The band gap of NaBa4Ge3S10Cl is about 3.49 eV. The band gap of AgGaGeS4 is around 2.8 eV. The conduction band of HgGa2S4 lies 2.84 eV above its valence band. Another example is Ca2SnS4, with a band gap of around 2.32 eV. Sn2S3 has a wider band gap (1.1 eV) than In6S7 (0.64 eV).